Table 2. Band gap of some solids
Material	E_g (eV)
neodymium(III) sulfide (Nd2S3)	2.65
SnS0.1Se0.9	0.86